formula & method & formation enthalpy [kJ/mol] \\
\hline
PbI2 (P-3m1) & experiment & -175 \\
SrF2 (Fm-3m, powder, 298 K) & experiment & -1218 \\
HgCl2 (Pnma, 298 K) & experiment & -220 \\
Ti5Si3 (P63/mcm) & experiment & -624 \\
CaV2O6 (C2/m, 298 K) & experiment & -2329 \\
Nb5Si3 (I4/mcm, powder, 298 K) & experiment & -516.8 \\
RbIO2F2 (Pca21, 298 K) & experiment & -875.3 \\
BaH2 (Pnma, at 298 K, by solution calorimetry) & experiment & -179 \\
EuO (Fm-3m, powder, 298 K) & experiment & -607.1 \\
TiAg (P4/nmm, powder) & experiment & -3.199 \\
Bi2SeO2 (I4/mmm, 298 K) & experiment & -437.7 \\
FeBr3 (R-3, at 298 K, by calorimetry) & experiment & -264 \\
AlNi3 (Pm-3m) & experiment & -162 \\
CsPO3 (P21/c, 298.15 K) & experiment & -1241 \\
LaZn11 (I41/amd, powder, 298 K) & experiment & -256.8 \\
Y2SiO5 (C2/c) & experiment & -2868 \\
Ca3Al2O6 (Pa-3, 298 K) & experiment & -3590 \\
RhPb (P6/mmm) & experiment & -33 \\
BN (P63/mmc, 298 K) & experiment & -250 \\
ZrTiO4 (Pbcn, powder, orthorhombic alpha-PbO2 type, disordered, 298 K) & experiment & -2015 \\
TiCl3 (R-3, powder, 298.15 K) & experiment & -721.3 \\
Na2C2O4 (P21/c, powder, 298.15 K) & experiment & -1323 \\
Ga2O3 (C2/m, monoclinic beta) & experiment & -1090 \\
ZrNi (Cmcm, powder) & experiment & -97.1 \\
CsPbI3 (Pnma) & experiment & -538.9 \\
VSi2 (P6422, powder) & experiment & -112.4 \\
Fe3Se4 (C2/m, give or take 0.044, at 298 K) & experiment & -235 \\
BiSCl (Pnma, powder, 298 K) & experiment & -207.5 \\
Ti2Cu (I4/mmm) & experiment & -24.6 \\
IrSi (Pnma) & experiment & -129 \\
ZnS (F-43m) & experiment & -206.1 \\
HfRh (Pm-3m) & experiment & -191.6 \\